By experiment, one obtains for MgGeO3 (C2/c) a melting point of 1970 K.
By experiment, one obtains for C16H34 (P-1) a melting point of 291 K.
Measurements on BeAl2O4 (Pnma) yield a melting point of 2140 K.
Measurements on Na2WO4 (Fddd, powder) yield a melting point of 964 K.
Measurements on MgF2 (P42/mnm) yield a melting point of 1540 K.
Measurements on Ni3Ge (Pm-3m) yield a melting point of 1400 K.
Measurements on Nb (Im-3m) yield a melting point of 2740 K.
Measurements on Tl3Bi3(PS4)4 (P21/c, powder) yield a melting point of 768 K.